| Compound | Bandgap (eV) |
|---|---|
| LaGaO3 | 4.4 |
| MgGa2Se4 (I-4) | 2.96 |